YSi3Ni is a metal, with no energy gap.

BiYWO6 is a semiconductor whose energy gap is around 2.71 eV.

Y5Ge3 is a metal (Eg = 0 eV).

YPtIn is a metallic conductor, and has no energy gap.

Another example is SrY2S4, with an energy gap of about 3.1 eV.

Y3Ru4Ge13 has an energy gap of 0 eV. It is a metal.

Consider Cs2LiYBr6, which has an energy gap of about 5.7 eV.

Ir2Y3 has no energy gap: it is a metal.

Y6Ge2.5S14 is a semiconductor whose energy gap is 1.71 eV.

Y4O4Se2.83 is known to have an energy gap of 1.28 eV.